Reported measurements

By experiment, one obtains for LaRhSi3 (I4mm, by heat capacity, on a polycrystal) a superconducting temperature of 2.2 K.
By experiment, one obtains for MnU6 (I4/mcm) a superconducting temperature of 2.3 K.
Measurements on NbSn2 (Fddd) yield a superconducting temperature of 2.7 K.
Measurements on Mo3Ge (Pm-3n) yield a superconducting temperature of 1.4 K.
Measurements on AuGa (Pnma) yield a superconducting temperature of 1.2 K.
By experiment, one obtains for CuTe2 (Pa-3, roughly, by transport and specific heat, on a single crystal) a superconducting temperature of 1.3 K.
Measurements on BaSi2 (P-3m1, at the onset, from the electrical resistivity) yield a superconducting temperature of 6.8 K.
Measurements on LaNiPO (P4/nmm, roughly) yield a superconducting temperature of 3 K.
Measurements on TmRh4B4 (P42/nmc) yield a superconducting temperature of 9.9 K.
By experiment, one obtains for Sr2RuO4 (I4/mmm, by specific heat, on a single crystal) a superconducting temperature of 1.5 K.
Measurements on CaRh2 (Fd-3m, by magnetisation, resistivity and heat capacity) yield a superconducting temperature of 5.1 K.
By experiment, one obtains for BaPb3 (R-3m, by heat capacity, on a single crystal) a superconducting temperature of 2.2 K.